Laboratory data

Gd2GeBr2 (R-3m, 3-layer polytype) | experimental | unit cell a = 4.144 Å, c = 29.487 Å
BaPbO3 (Imma) | experimental | unit cell a = 6.007 Å, b = 8.476 Å, c = 6.063 Å, 15.44 Å³ per atom
FeSi2 (Cmce) | experimental | unit cell a = 9.879 Å, b = 7.799 Å, c = 7.839 Å
CH3GeNO (Pnma, 178 K) | experimental | unit cell a = 8.01 Å, b = 6.67 Å, c = 6.97 Å